Going from Ca₂FeClO₃ to Bi2Mo0.94W0.06O6, the band gap rises from 2.19 eV to 2.56 eV.

For Nd₂SO₂, E_g = 4.28 eV.

The band gap of Dy₂O₃ is approximately 5.0 eV.